Rb3Bi2Br9 (Eg = 2.62 eV) is a semiconductor.

CsPbBr0.9Cl2.1 exhibits a bandgap of 2.72 eV.